Laboratory data

Ca5P3ClO12 (P21/c) | measured | unit cell 12.9 Å³ per atom
P4S5 (P21/m) | measured | unit cell 23.2 Å³ per atom
ZrTe5 (Cmcm, orthorhombic Cmcm) | measured | unit cell b = 14.5 Å, c = 13.78 Å
Sr0.875La0.125CuO2 (P4/mmm, film) | measured | unit cell a = 3.97 Å, c = 3.41 Å
Li2In2SiSe6 (Cc, 296 K) | measured | unit cell 25.1 Å³ per atom
RuAs (Pnma, orthorhombic Pnma, metallic phase, Pnma setting, 293 K) | measured | unit cell a = 5.72 Å, b = 3.33 Å, c = 6.32 Å
Na3NbHO2F7 (Pbcn) | measured | unit cell a = 6.7 Å, b = 14.98 Å, c = 14.09 Å, 12.6 Å³ per atom
H8PtC6N2Cl2 (P2/c, 296 K) | measured | unit cell 11.7 Å³ per atom
LuS (Fm-3m) | measured | unit cell a = 5.35 Å, 19.1 Å³ per atom
C2H7B7P2ICl (P21/c, 150 K) | measured | unit cell 13.4 Å³ per atom
LiAl0.5Zn0.5 (Fd-3m) | measured | unit cell a = 6.28 Å
C12H11NO2 (P-1, 293 K) | measured | unit cell 9.5 Å³ per atom